| Material | Gap (eV) |
|---|---|
| Y6Ge2.5S14 | 1.71 |
| yttrium mononitride (YN) | 1.5 |
| YCo9Si4 | 0 |
| yttrium(III) hydride | 2.45 |
| YCrB4 | 0.2 |
| CLYB (Cs2LiYBr6) | 5.7 |